With a band gap of approximately 1.19 eV, Zr0.2Ti0.8S3 is a semiconductor. Take the band gap of Rb₃Ti₃P₅O₂₀ to be approximately 3.54 eV.